Measured properties

Task: give the experimental result for CaAg0.06Zn0.94 (Pnma).
Answer: unit cell a = 8.061 Å, b = 4.41 Å, c = 6.104 Å

Task: give the experimental result for Yb6Ti4Al43 (P63/mcm, 293 K).
Answer: unit cell a = 11.059 Å, c = 17.879 Å, 17.86 Å³ per atom

Task: give the experimental result for Ce2RhIn8 (P4/mmm, powder).
Answer: unit cell a = 4.664 Å, c = 12.25 Å

Task: give the experimental result for RbMnF4 (P21/c, powder, 288 K).
Answer: unit cell a = 6.047 Å